compound	magnetic order (measured)
CeAl2 (Fd-3m, in a modulated pattern, down to 0.4 K, by neutron diffraction, on a polycrystal and a single crystal)	antiferromagnetic
DySb (I4/mmm, tetragonally distorted rocksalt, antiferromagnetic ground state)	antiferromagnetic
DyNi2P2 (I4/mmm, of the Dy moments, with k = (1/2, 0, 1/2), by neutron diffraction, on a powder, at low temperature, for Dy)	antiferromagnetic
EuFe2As2 (I4/mmm, of the Fe moments, with the Eu moments in an A-type pattern, at 10 K, by polarised neutron diffraction, on a single crystal, for Fe)	antiferromagnetic
CFe2Si2Tm2 (C2/m, of the Tm moments, by neutron powder diffraction, on a polycrystal, at low temperature, for Tm)	antiferromagnetic
TmMn6Sn6 (P6/mmm, of the Mn moments, for Mn)	antiferromagnetic
MnNiO3 (R-3, by neutron diffraction)	ferrimagnetic
TbCoSi2 (Cmcm, of the Tb moments, by magnetic measurements, for Tb)	antiferromagnetic
K4Fe3F12 (R-3m, with Fe²⁺ spins roughly antiparallel to Fe³⁺ spins, at 10 K, by magnetisation and neutron diffraction, on a powder)	ferrimagnetic
Mg2Nd3Sb3O14 (R-3m, powder, tripod kagome, rhombohedral pyrochlore derivative)	antiferromagnetic
FeRuVSi (Fm-3m, disordered quaternary Heusler, L2_1 type with Fe/Ru mixed on 8c)	ferromagnetic
Gd3NiSi2 (Pnma, of the Gd moments, by magnetisation measurements, on an annealed sample, for Gd)	ferromagnetic
ErVO4 (I41/amd, at low temperature)	antiferromagnetic
GaNb4S8 (F-43m, with a spin-singlet ground state, down to 4.5 K, by muon spin relaxation and NMR, on a polycrystal)	none
DySb (Fm-3m, in a type-II pattern)	antiferromagnetic
Fe3Se4 (C2/m, powder, monoclinic Cr3S4 type)	ferrimagnetic